Table 4. Band gap of some solids
Material	Eg (eV)
Pb3.0SBr2.6I1.5	2.33
cesium triiodide (CsI3)	1.79
mercury(I) iodide (HgI)	2.37
SnSe0.87S0.1I0.03	0.93
ditellurium iodide	0.69
lanthanum oxyiodide (LaOI)	4.82